The valence and conduction bands of RbPb₂Br₄I are separated by around 2.94 eV. Another example is PbBi₂O₆, with a band gap of around 1.92 eV.